HfS0.8Se1.2 ($E_g$ = 1.54 eV) is a semiconductor. CsCdYSe₃ is a semiconductor whose band gap is 2.54 eV. The valence and conduction bands of Cu₂BaSnSeS₃ are separated by about 1.8 eV. Take the band gap of MnSb₂Se₄ to be 0.31 eV. GaV₄Se₈ is a narrow-gap material. Its band gap is around 0.17 eV. Cu₃PS₃Se exhibits a band gap of approximately 2.06 eV. Take the band gap of Ge₂SeS to be 1.28 eV. The band gap of thallium selenide iodide (Tl₆SeI₄) is 1.86 eV. Take the band gap of BaCu2Ge0.3Sn0.7Se4 to be approximately 1.57 eV. With a band gap of 2.13 eV, BaV₂SeO₈ is a semiconductor.